Band gap
- Bi(SbTe₂)₃: 0.17 eV
- Si₂Sb₂Te₅: 0.62 eV
- indium monotelluride (InTe): 0.22 eV
- cesium bismuth telluride: 0.1 eV
- Zn₂Te₃O₈: 3.75 eV
- Ge(BiTe₂)₂: 0.2 eV
- Cd0.9Be0.1Te: 1.72 eV
- Ge₈Sb₂Te₁₁: 0.58 eV
- HgIn₂Te₄: 0.86 eV
- CsCdTmTe₃: 2.01 eV